It takes approximately 0.25 eV to lift an electron across the energy gap of praseodymium ruthenate (Pr₂Ru₂O₇).

For Bi₂O₂(BO₂(OH)), the energy gap is 2.85 eV.